V4O7 is a narrow-gap material. Its bandgap is around 0.15 eV. The bandgap in V2PbO6 amounts to 2.6 eV.